Mn₂Al₃ is a metallic conductor, and has no band gap.

Ca₃Mn₂O₇ exhibits a band gap of around 1.29 eV.

The accepted value for the band gap of MnCd₄Te₅ is approximately 1.72 eV.

MnNb₃S₆ has a band gap of 0 eV. It is a metal.

MnO₂ (β) is a narrow-gap material. Its band gap is 0.26 eV.

Take the band gap of manganese disulfide (MnS₂) to be 2.0 eV.